For calcium dichloride (CaCl2), the gap is approximately 10.5 eV. Sr2ZnO2Cl2's gap is around 3.66 eV. CePdAl3 has no gap: it is a metal. Cerium diantimonide (CeSb2) has a gap of 0 eV. It is a metal. CeBRh3 has no gap: it is a metal. Ce3I(SiS4)2 is a semiconductor with a gap of 2.92 eV. CeMgZn2 has a gap of 0 eV. It is a metal. What is the gap of CeNi9Si4? It has none, as it is a metal. Ce7Rh3 has no gap: it is a metal. What is the gap of Ce(AgGe)2? It has none, as it is a metal.